Pb2.8SBr1.8I1.9
Band-gap energy: 2.29 eV

BaHf0.64Zr0.36S3
Band-gap energy: 1.96 eV